Tl₂SnS₃ is a semiconductor with a band gap of about 1.44 eV. Another example is CdTl₂Se₄, with a band gap of around 0.84 eV. The band gap of UTl₃ is 0 eV, as it is metallic. The valence and conduction bands of TlBiP₂S₆ are separated by around 1.81 eV.